Measured properties

formula, source, birefringence
"CsHgNCl2O3 (P63/mmc, at 546 nm)", lab-measured, 0.145
"SiC (R3m, 24-layer polytype, at 584 nm)", lab-measured, 0.0369